Pb0.975Na0.025Se0.5S0.25Te0.25
Band gap: 0.28 eV

GeS0.46Se0.54
Band gap: 1.36 eV

RbHgSbSe3
Band gap: 1.75 eV

Bi2TeSe2
Band gap: 0.25 eV